Table 2. Gap of some solids
Material	E_g (eV)
Ge2SeS	1.28
Li2In2SiSe6	2.54
Mg(ScSe2)2	2.3
silver chromium diselenide	0.5
Hg0.316Cd0.684Se	1.03
cadmium(II) selenide (CdSe)	1.74